Experimental results

| compound | value [1], measured |
|---|---|
| B12Se (R-3m, powder, rhombohedral, alpha-B12 related, 300 K): B0' from third-order Birch-Murnaghan fit | 5.9 |